AgGaS2 has a band gap of 2.7 eV.

It takes around 1.6 eV to lift an electron across the band gap of Ag5SbS4.

EuScCuS3 (E_g = 1.63 eV) is a semiconductor.

Consider Ba8Sn4S15, which has a band gap of approximately 2.31 eV.